HgIBr's gap is 2.7 eV. The accepted value for the gap of Nb3Se12I is about 0.2 eV.